For K₃Rb₃Zn₄Sn₃Se₁₃, $E_g$ = 2.6 eV. The energy gap in KBi₃S₅ amounts to 1.26 eV. KHfCuS₃ has an energy gap of about 1.7 eV. K0.3MoO3 ($E_g$ = 0.15 eV) is a narrow-gap material. K₂Hg₃Sn₂S₈ is a semiconductor whose energy gap is approximately 2.4 eV. KEuGeS₄ is a semiconductor. Its energy gap is 1.71 eV.